K2Cd2Te3 exhibits a bandgap of 1.93 eV. Cadmium germanium diphosphide is a semiconductor with a bandgap of 1.8 eV. Another example is Zn0.11Cd0.89Se, with a bandgap of approximately 1.82 eV. The bandgap is 3.38 eV in Cs2CdGe3S8, against 1.72 eV in Cd0.9Be0.1Te. Cadmium metasilicate (CdSiO3) is an insulator. Its bandgap is approximately 5.1 eV.